La2CuSbS5's band gap is 2.06 eV.

What is the band gap of LaGa2? It has none, as it is a metal.